Bismuth nickelate exhibits a band gap of 1.1 eV.

UNi₂In has no band gap: it is a metal.

For SrNiSn₃, the band gap is zero.

K(NiS)₂ is a metal (Eg = 0 eV).

Take the band gap of Rb1.56Ni0.78Ti7.22O16 to be 2.45 eV.

Another example is Ni(CN)₂, with a band gap of around 2.0 eV.

NbNi₂Sn is a metallic conductor, and has no band gap.

Sr2Ni0.6Zn0.4TeO6 has a 3.8 eV band gap.

La₆Ni₆P₁₇ is a metallic conductor, and has no band gap.

The valence and conduction bands of U₃Bi₄Ni₃ are separated by about 0.1 eV.